Measurements on Eu2MgSi2O7 (P-421m, 293 K) yield a unit cell of a = 8.01 Å, c = 5.17 Å, 13.8 Å³ per atom. By experiment, one obtains for Mg4As6Rh7 (Im-3m) a unit cell of a = 8.07 Å, 15.4 Å³ per atom. By experiment, one obtains for BIrPd (Fdd2) a unit cell of a = 8.77 Å, b = 10.13 Å, c = 6.62 Å, 12.3 Å³ per atom. Measurements on AgF (Fm-3m) yield a unit cell of a = 4.92 Å, 14.9 Å³ per atom. By experiment, one obtains for NdCeI4 (C2/c) a unit cell of c = 7.36 Å. By experiment, one obtains for SmFeTeO6 (P-3, powder) a unit cell of a = 5.18 Å. By experiment, one obtains for ZrAl (Cmcm, polycrystal) a unit cell of a = 3.36 Å, b = 10.89 Å, c = 4.27 Å. By experiment, one obtains for Ba2NiH6O6 (P21/c, 298 K) a unit cell of 10.6 Å³ per atom.